Reported measurements

| compound | value [cm-1/GPa], experimental |
|---|---|
| La2O3 (P-3m1): Linear pressure coefficient dω/dP of the high-frequency Eg Raman mode (418 cm-1 at zero pressure) of A-type La2O3; positive means the mode stiffens under compression | 3.23 |
| Bi2Se3 (R-3m, rhombohedral alpha): A1g(2), linear slope 0 to 2.4 GPa | 4.7 |
| Cr2CdSe4 (Fd-3m, 300 K): Slope of the lowest F2g Raman mode's frequency (84 cm-1 at 1 bar) with hydrostatic pressure up to 10 GPa at room temperature; positive means that compression stiffens it | 0.9 |
| Al2O3 (R-3c, powder, corundum): A1g at 418.5 cm-1 | 1.703 |